The accepted value for the band gap of BiOBr0.125I0.875 is 1.75 eV. Rb2ZrCl4Br2 has a 3.78 eV band gap. The accepted value for the band gap of Bi4Br3IO4 is 2.02 eV. Take the band gap of Cs3Bi2Br4.48Cl4.52 to be around 2.78 eV.